Reported measurements

compound, source, value [at.% Pt]
MnPt (P4/mmm): Pt content above which the antiferromagnetically ordered Mn moments of CuAu-type PtMn turn from parallel to c (at this content and below) to perpendicular to c (with excess Pt), experimental, 50